Band-gap energy
- Cd0.9482Zn0.0518Te: 1.54 eV
- K6CdTe4: 2.51 eV
- CdDy2S4: 2.5 eV
- CdHgC4(SN)4: 3.27 eV